Laboratory data

Researchers measured LiAlCl4 (P21/c, of conduction, which may include making the defects, from 233 to 333 K, by impedance spectroscopy, on a cold-pressed powder, for Li) and found that its migration barrier is 0.47 eV.
Researchers measured Ni (Fm-3m, for migration of a single vacancy, by positron annihilation and tracer self-diffusion, for Ni) and found that its migration barrier is 1.1 eV.